Si0.046Ge0.945Sn0.009 is a semiconductor. Its bandgap is 0.7 eV.

K2Sn2S5 has a 2.36 eV bandgap.

Au5Sn is a metal, with no bandgap.

Take the bandgap of Na4SnS4 to be around 3.25 eV.

For C16H22Br6F2N2Sn, the bandgap is 2.58 eV.

With a bandgap of approximately 0.2 eV, Pb0.8Sn0.2Te is a narrow-gap material.